UGa₅Ni is a metallic conductor, and has no band gap. Consider Cu2Ga2.4ZnS5.6, which has a band gap of 2.3 eV.